In the laboratory, FeMoClO4 (P4/nmm) shows a unit cell of a = 6.685 Å, c = 5.089 Å, 16.24 Å³ per atom. According to lab measurements, In0.904Pd0.916Au0.18 (Pm-3m) has a unit cell of a = 3.247 Å. In the laboratory, Li2TiO3 (C2/c, powder) shows a unit cell of a = 5.049 Å, b = 8.807 Å, c = 9.715 Å. According to lab measurements, Sr2CoClO3 (P4/nmm) has a unit cell of a = 3.875 Å, c = 14.188 Å, 15.22 Å³ per atom. According to lab measurements, TePt (R-3m) has a unit cell of a = 3.963 Å, c = 19.98 Å, 22.65 Å³ per atom. According to lab measurements, BaCu2Se2 (I4/mmm) has a unit cell of c = 13.185 Å. According to lab measurements, ZnCu (Pm-3m) has a unit cell of a = 2.958 Å. In the laboratory, SrCaTi2O6 (Pnma) shows a unit cell of a = 5.491 Å, b = 7.753 Å, c = 5.498 Å. In the laboratory, KNa2FeO3 (Pnma) shows a unit cell of a = 6.505 Å, b = 6.196 Å, c = 10.206 Å, 14.69 Å³ per atom. In the laboratory, Nb2PS10 (P21212, 293 K) shows a unit cell of a = 12.95 Å, b = 13.739 Å, c = 7.211 Å, 24.67 Å³ per atom. According to lab measurements, C4H5N2O (P-1) has a unit cell of 9.68 Å³ per atom. According to lab measurements, TbSn1.11Ge0.89 (Cmcm, 120 K) has a unit cell of a = 4.266 Å, b = 16.293 Å, c = 4.062 Å. In the laboratory, Na6MnSe4 (P63mc) shows a unit cell of a = 9.41 Å, c = 7.273 Å. In the laboratory, K3BaCu7S6 (C2/m, 100 K) shows a unit cell of 21.34 Å³ per atom. According to lab measurements, MnGe (P213, powder, cubic B20, 1.8 K) has a unit cell of a = 4.78 Å. In the laboratory, YAl2 (Fd-3m, powder) shows a unit cell of a = 7.863 Å. According to lab measurements, FeSb2Te (Im-3) has a unit cell of a = 9.112 Å. According to lab measurements, C6H9O5N4Cl (P-1, 223 K) has a unit cell of 10.11 Å³ per atom. According to lab measurements, Nb0.909B2 (P6/mmm, 295 K) has a unit cell of a = 3.108 Å, c = 3.296 Å. According to lab measurements, C8H10ClN3O (P-1, 150 K) has a unit cell of a = 6.849 Å, b = 8.352 Å, c = 9.084 Å. In the laboratory, Co1.1Ni0.9Zn11 (I-43m, 293 K) shows a unit cell of a = 8.975 Å. According to lab measurements, Na2Te2O5 (C2/c) has a unit cell of 15.02 Å³ per atom. In the laboratory, BaH8O5 (Pnma) shows a unit cell of a = 7.64 Å, b = 11.403 Å, c = 5.965 Å, 9.28 Å³ per atom. According to lab measurements, C3H6O3N4 (Pna21, 293 K) has a unit cell of a = 12.618 Å, b = 5.187 Å, c = 9.874 Å, 10.10 Å³ per atom. In the laboratory, C10H7F2O2 (P-1, 203 K) shows a unit cell of 10.13 Å³ per atom. In the laboratory, Na5Al3F14 (P4/mnc) shows a unit cell of a = 7.014 Å, c = 10.402 Å, 11.63 Å³ per atom. In the laboratory, C5H5ON3 (P21/c, 100 K) shows a unit cell of 9.65 Å³ per atom. In the laboratory, MnHg (Pm-3m) shows a unit cell of a = 3.325 Å, 18.38 Å³ per atom. In the laboratory, CuC4O2N10H12 (P21/c, 294 K) shows a unit cell of 9.33 Å³ per atom. According to lab measurements, LiNbZnO4 (P4322) has a unit cell of a = 6.08 Å, c = 8.399 Å, 11.09 Å³ per atom. In the laboratory, LaVO3 (P21/c) shows a unit cell of 12.05 Å³ per atom. According to lab measurements, SrRh2 (Fd-3m, powder) has a unit cell of a = 7.721 Å.